| Material | Band gap (eV) |
|---|---|
| InAs0.66P0.34 | 0.7 |
| Ag₆Ge₁₀P₁₂ | 0.76 |
| Ag₅P(S₂Cl)₂ | 2.71 |
| lead chromate (PbCrO₄) | 2.3 |
| Zn₃Pb₃TeP₂O₁₄ | 4.9 |
| Bi₂Pb | 0 |